| composition | electron–phonon coupling constant, experimental |
|---|---|
| NbSe2 (P63/mmc, by McMillan's formula from the critical temperature) | 0.79 |